The bandgap is 3.1 eV for Ba1.812H2.618Br and 0 eV for Ba2N.